Indium antimonide (InSb) has a forbidden gap of around 0.17 eV.

Yb3In3Ge2Au is a metal, with no forbidden gap.

Take the forbidden gap of Ba3In2O6 to be 2.8 eV.

For hexaindium heptasulfide (In6S7), $E_g$ = 0.64 eV.

Ba2In2Si3O10S exhibits a forbidden gap of 4.64 eV.

CsIn0.33W1.67O6 possesses a forbidden gap of around 3.5 eV.